Reported measurements

As measured, MgIn2Se4 (R-3m) is found to have a unit cell of a = 4.03 Å, c = 39.7 Å.

As measured, C5H8O4 (C2/c, 130 K) is found to have a unit cell of 8.69 Å³ per atom.

KInH8C4O12 (I41/a) was studied experimentally, and its unit cell equals a = 11.055 Å, c = 8.973 Å, 10.54 Å³ per atom.

C6NF5 (C2/c, 298 K) was studied experimentally, and its unit cell equals 12.19 Å³ per atom.

C5H7O2Br (P212121, 100 K) was studied experimentally, and its unit cell equals a = 4.314 Å, b = 11.327 Å, c = 12.558 Å, 10.23 Å³ per atom.

As measured, In0.92Pd0.888Au0.192 (Pm-3m) is found to have a unit cell of a = 3.249 Å.

FeH10C6Br4N2 (P21/m, 294 K) was studied experimentally, and its unit cell equals 14.25 Å³ per atom.

Sr3Sc2Ag2Se2O5 (I4/mmm, powder) was studied experimentally, and its unit cell equals a = 4.134 Å, c = 27.808 Å.

As measured, CdS (F-43m) is found to have a unit cell of a = 5.832 Å.

As measured, TbGe2Pt (Immm) is found to have a unit cell of a = 4.324 Å, b = 8.697 Å, c = 16.287 Å, 19.14 Å³ per atom.

As measured, V0.6Nb1.4SC (P63/mmc, 293 K) is found to have a unit cell of a = 3.26 Å, c = 11.35 Å.

As measured, TiCo2Si (Fm-3m, powder) is found to have a unit cell of a = 5.729 Å.

LiBeBO3 (P-1, 293 K) was studied experimentally, and its unit cell equals 8.54 Å³ per atom.

As measured, VZn2BiO6 (P-1, powder) is found to have a unit cell of a = 5.729 Å.

MgNi3C0.95B0.05 (Pm-3m, 295 K) was studied experimentally, and its unit cell equals a = 3.816 Å.

TbRh2Si2 (I4/mmm) was studied experimentally, and its unit cell equals a = 4.037 Å, c = 9.95 Å.

As measured, C8H2F3NS (P-1, 93 K) is found to have a unit cell of 11.86 Å³ per atom.

La2Fe2O3S2 (I4/mmm, powder, tetragonal layered oxychalcogenide, 290 K) was studied experimentally, and its unit cell equals a = 4.045 Å, c = 17.904 Å.

Ag2W2O7 (P-1) was studied experimentally, and its unit cell equals 13.88 Å³ per atom.

BaAg2GeSe4 (I222) was studied experimentally, and its unit cell equals a = 7.058 Å, b = 7.263 Å, c = 8.253 Å, 26.44 Å³ per atom.

C6H6ON2 (P21/c, 300 K) was studied experimentally, and its unit cell equals 10.04 Å³ per atom.

PrRhIn2 (Cmcm, polycrystal) was studied experimentally, and its unit cell equals c = 7.925 Å.

As measured, FeTiO3 (R-3, powder) is found to have a unit cell of a = 5.088 Å, c = 14.082 Å.

SN (P21/c, 295 K) was studied experimentally, and its unit cell equals a = 4.153 Å, b = 4.439 Å, c = 7.637 Å.

ThGeO4 (I41/amd, powder) was studied experimentally, and its unit cell equals a = 7.24 Å, c = 6.542 Å.

As measured, Sm4S3N2 (C2/m) is found to have a unit cell of 22.37 Å³ per atom.

As measured, Ca2Fe2O5 (Pnma) is found to have a unit cell of a = 5.39 Å, b = 14.68 Å, c = 5.64 Å, 12.40 Å³ per atom.

As measured, Li2Mn0.5Fe0.5SiO4 (Pmn21) is found to have a unit cell of a = 6.258 Å, b = 5.375 Å, c = 5.006 Å.

As measured, CeCuSn (P63/mmc) is found to have a unit cell of a = 4.583 Å, c = 7.865 Å, 23.84 Å³ per atom.

As measured, Tb2Cr2C3 (C2/m, powder, 1.8 K) is found to have a unit cell of a = 10.493 Å, b = 3.404 Å, c = 5.606 Å.

As measured, C2H8O5NCl (P21/c, 293 K) is found to have a unit cell of 9.26 Å³ per atom.

As measured, C20H22CuO4 (P-1, 298 K) is found to have a unit cell of 9.81 Å³ per atom.